Researchers measured Tm3Sb (P42/n, 273 K) and found that its unit cell is a = 12.229 Å, c = 5.985 Å, 27.97 Å³ per atom.